For HoMo6Se8, the band gap is zero. Going from HoFe0.5Cr0.5O3 to CsZnHoTe3, the band gap rises from 1.94 eV to 2.12 eV. Another example is HoCrO3, with a band gap of 3.29 eV. HoFeO3 has a band gap of 2.07 eV. ZnHg3S2Cl4's band gap is about 2.65 eV. PbHg3Ti4O12 is known to have a band gap of 2.12 eV. HgCl2 is a wide-gap material with a band gap of 4.4 eV. It takes around 2.54 eV to lift an electron across the band gap of Hg7InS6Cl5. What is the band gap of Hg3K? It has none, as it is a metal.